Lu0.5Tm0.5VO4
Band gap: 3.66 eV

TmCrO3
Band gap: 3.29 eV

TmSbPd
Band gap: 0.09 eV

TmV2BiO8
Band gap: 2.61 eV

TmTe
Band gap: 0.3 eV

Tm(IO3)3
Band gap: 4.1 eV